The band-gap energy is 1.58 eV for CaCd2P2, 3.5 eV for CdGa2O4, 1.55 eV for Cd0.9432Zn0.0568Te, 1.77 eV for BaCdGeSe4, 2.3 eV for CdSc2S4 and 2.92 eV for Na6CdS4.